[measured] MgB2 (P6/mmm, powder, hexagonal MgB2 (AlB2 type), 300 K): bulk modulus = 155 GPa
[measured] Er (P63/mmc): bulk modulus = 44.4 GPa